Cs₂Tl₂Cl₆ is a semiconductor with a bandgap of about 2.5 eV. CsHfCuS₃ is a semiconductor whose bandgap is 1.7 eV. Take the bandgap of CsPb2Cl0.93Br4.07 to be 3.88 eV. Cs₂SnAs₂Se₉ is a semiconductor with a bandgap of 1.45 eV. What is the bandgap of CsSn₂Br₅? It is 3.3 eV. With a bandgap of 3.6 eV, CsLaGeS₄ is a wide-gap material. Cs₂TiBr₂I₄'s bandgap is approximately 1.04 eV. Cs₄GeP₄S₁₂ is a wide-gap material. Its bandgap is 3.1 eV. The valence and conduction bands of CsGeI₃ are separated by around 1.6 eV. Consider CsCuCe₂S₆, which has a bandgap of approximately 2.0 eV.